{"formula": "C16H23N3O6 (P1, 120 K)", "source": "experimental", "unit cell": "8.8 Å³ per atom"}
{"formula": "VO(PO3)2 (C2/c, alpha, monoclinic C2/c, 300 K)", "source": "experimental", "unit cell": "a = 15.14 Å, b = 4.2 Å, c = 9.57 Å"}
{"formula": "CaClF (P4/nmm)", "source": "experimental", "unit cell": "a = 3.89 Å, c = 6.82 Å"}
{"formula": "V2Cu3O8 (P21/c)", "source": "experimental", "unit cell": "11.4 Å³ per atom"}
{"formula": "Fe2MnSn0.75Sb0.25 (P63/mmc)", "source": "experimental", "unit cell": "a = 5.5 Å, c = 4.38 Å"}
{"formula": "BaSO4 (Pnma)", "source": "experimental", "unit cell": "a = 8.88 Å, b = 5.46 Å, c = 7.16 Å, 14.5 Å³ per atom"}
{"formula": "Tb2Ir1.06Al2.94 (P63/mmc)", "source": "experimental", "unit cell": "a = 5.51 Å, c = 8.7 Å"}
{"formula": "V2Ni3O8 (Cmce)", "source": "experimental", "unit cell": "a = 5.91 Å, b = 11.38 Å, c = 8.24 Å, 10.7 Å³ per atom"}
{"formula": "YbSeO3F (P21/c)", "source": "experimental", "unit cell": "a = 6.51 Å, b = 6.85 Å, c = 7.09 Å"}
{"formula": "Cu3H2C2O8 (P21/c)", "source": "experimental", "unit cell": "10.1 Å³ per atom"}
{"formula": "C16H20CuN4O6 (P-1, 293 K)", "source": "experimental", "unit cell": "9.6 Å³ per atom"}
{"formula": "Cu2CdGeS0.8Se3.2 (Pmn21)", "source": "experimental", "unit cell": "a = 7.99 Å, b = 6.81 Å, c = 6.53 Å"}
{"formula": "Mg0.62Ni1.38SiO4 (Pnma, 295 K)", "source": "experimental", "unit cell": "b = 5.93 Å"}
{"formula": "Zr2Ru3Si4 (C2/c, ceramic, monoclinic Hf2Ru3Si4-type)", "source": "experimental", "unit cell": "a = 18.98 Å, b = 5.35 Å, c = 13.28 Å"}
{"formula": "GeBi4Te7 (P-3m1, powder)", "source": "experimental", "unit cell": "a = 4.36 Å, c = 23.92 Å"}
{"formula": "NdScO3 (Pnma)", "source": "experimental", "unit cell": "a = 5.78 Å, b = 8.01 Å, c = 5.58 Å, 12.9 Å³ per atom"}